Band gap
- Cs₂HgSn₃Se₈: 1.96 eV
- Hg₂TeBr₃: 2.03 eV
- Hg₂GeTe₄: 0.4 eV
- Cs₂HgSe₂: 2.9 eV